Hg₃Te₂Br₂ is a semiconductor. Its band gap is approximately 2.7 eV. Another example is BaTeH₂(OF₂)₂, with a band gap of about 5.9 eV. The conduction band of EuGa₂Te₄ lies 1.1 eV above its valence band. How wide is the band gap in Sb₂Te₃? It's around 0.3 eV. How wide is the band gap in TeI (α)? It's about 1.32 eV. CsCuTeS₃'s band gap is 2.15 eV.